Measured properties

Task: give the experimental result for Cs2SnBr6 (Fm-3m, powder, cubic vacancy-ordered perovskite).
Answer: unit cell a = 10.826 Å

Q: What unit cell has been measured for Co2B (I4/mcm, tetragonal CuAl2-type)?
A: a = 5.02 Å, c = 4.22 Å.

Task: give the experimental result for Co(PdSe)2 (Ibam, 295 K).
Answer: unit cell a = 5.993 Å, b = 10.493 Å, c = 5.003 Å

Task: give the experimental result for KMgH10Ru2C4O22 (P21, 293 K).
Answer: unit cell 12.21 Å³ per atom